The band gap in Bi2Te2.1Se0.9 amounts to 0.33 eV.

PbTe0.5Se0.35S0.15 is a narrow-gap material whose band gap is around 0.33 eV.

Consider PbTe0.65Se0.35, which has a band gap of about 0.3 eV.

CoGeTe is known to have a band gap of 0.6 eV.

What is the band gap of RuSb2Te? It is 1.2 eV.

CsZnErTe3 is known to have a band gap of around 2.12 eV.